The forbidden gap is 4.24 eV for C16H22Cl6F2N2Sn and 2.08 eV for C18H10Cl2O2S2.